CuB2O4
Band-gap energy: 4.0 eV

AgMnO2
Band-gap energy: 1.43 eV